Table 7. Gap of some solids
Material	E_g (eV)
NiAg2O2	0
mercury monoxide	2.2
bismuth manganese trioxide (BiMnO3)	0.9
lutetium orthophosphate	8.27